{"formula": "GdSn1.1Ge0.9 (Cmcm, ZrSi2-type orthorhombic)", "source": "lab-measured", "magnetic order": "antiferromagnetic"}
{"formula": "BNi4Sm (P6/mmm, of the Sm moments, at 5 K, from magnetic measurements, for Sm)", "source": "lab-measured", "magnetic order": "ferromagnetic"}
{"formula": "EuCuP (P63/mmc, at 5 K, by neutron diffraction)", "source": "lab-measured", "magnetic order": "ferromagnetic"}
{"formula": "CsMnBi (P4/nmm, in a pattern that doubles the cell along c, by neutron diffraction)", "source": "lab-measured", "magnetic order": "antiferromagnetic"}
{"formula": "VPO4 (Cmcm, doubling the 5.2 Å axis, antiparallel along the chains, at 2 K, by neutron diffraction, on a powder)", "source": "lab-measured", "magnetic order": "antiferromagnetic"}
{"formula": "EuCl2 (Pnma, at low temperature)", "source": "lab-measured", "magnetic order": "ferromagnetic"}
{"formula": "BGdNi4 (P6/mmm, of the Gd moments, by magnetic and specific-heat measurements, at low temperature, for Gd)", "source": "lab-measured", "magnetic order": "ferromagnetic"}
{"formula": "PrVGe3 (P63/mmc, of the Pr moments, by magnetic measurements, on a polycrystal, for Pr)", "source": "lab-measured", "magnetic order": "antiferromagnetic"}